Table 1. Band gap of some solids
Material	$E_g$ (eV)
Mg2Ge0.2Si0.8	0.79
Li₂In₂SiSe₆	2.54
FeSi	0.06
Si0.046Ge0.945Sn0.009	0.7
RuSi0.5Ge0.5	0.2
NbSi₂	0